Sr2F2Bi0.667S2 exhibits a band gap of 1.85 eV. SrEr2S4 is known to have a band gap of approximately 3.54 eV.